AgI (wurtzite) is known to have a bandgap of approximately 3.0 eV.

The bandgap in Ag2CdGeS4 amounts to around 2.32 eV.

The accepted value for the bandgap of KAgTeS3 is around 2.4 eV.

What is the bandgap of Ag3CuS2? It is approximately 1.05 eV.

The bandgap in disilver chromate (Ag2CrO4) amounts to around 1.8 eV.

The bandgap of K3AgSn3Se8 is 1.8 eV.

How wide is the bandgap in Li0.5Ag0.5GaSe2? It's 2.2 eV.

Consider silver dimolybdate, which has a bandgap of 2.63 eV.

Going from KAgPSe3 to silver thioaluminate (AgAlS2), the bandgap rises from 2.39 eV to 3.13 eV.